MnSe is a semiconductor. Its band gap is around 2.5 eV.

LaMg is a metallic conductor, and has no band gap.

Mg is a metal ($E_g$ = 0 eV).

The accepted value for the band gap of MgBr2 is 8.2 eV.

Consider CaMgZnN2, which has a band gap of about 2.45 eV.

The band gap in Mg2GeSe4 amounts to around 2.02 eV.

With a band gap of 4.06 eV, MgWO4 is a wide-gap material.

MgAgSb is a narrow-gap material. Its band gap is around 0.16 eV.

The band gap of Mg3As2 is 2.6 eV.

The band gap of MgF2 is around 12.2 eV.